Laboratory data

Au (Fm-3m, surface) by measurement -> work function 5.2 eV
GaSe (P-6m2) by measurement -> work function 5.2 eV
CsPbI3 (Pnma, film) by measurement -> work function 4.72 eV
GaSe (P-6m2, (001) face) by measurement -> work function 5.7 eV
TiO2 (I41/amd, surface, (101) face, anatase) by measurement -> work function 5.58 eV
C (P63/mmc, film, 7 layers) by measurement -> work function 4.8 eV
SrTi0.99Nb0.01O3 (Pm-3m, surface, (110) face, cubic perovskite) by measurement -> work function 4.47 eV
SrB6 (Pm-3m, polycrystal) by measurement -> work function 2.845 eV
Ag (Fm-3m, surface) by measurement -> work function 4.35 eV
Ni (Fm-3m, surface, (100) face, fcc) by measurement -> work function 5.2 eV
Ir (Fm-3m, (100) face) by measurement -> work function 5.96 eV
CeB6 (Pm-3m, (100) face, 300 K) by measurement -> work function 2.73 eV